For NbSn2, the band gap is zero.

Calcium pyroniobate possesses a band gap of about 4.3 eV.

Take the band gap of LiNb0.94Ta0.06O3 to be 3.87 eV.

Niobium disilicide is metallic, so its band gap is 0 eV.